How wide is the energy gap in KCu3S2? It's 1.46 eV. The conduction band of Ag2BaSiS4 lies 2.2 eV above its valence band.